ZnRh2O4
Band-gap energy: 2.2 eV

C5H6ClN3O2
Band-gap energy: 2.87 eV

Ti0.9532V0.0468O2
Band-gap energy: 3.12 eV

BiSnSbO6
Band-gap energy: 2.83 eV

Co2GeO4
Band-gap energy: 3.16 eV

LiLaMgWO6
Band-gap energy: 3.7 eV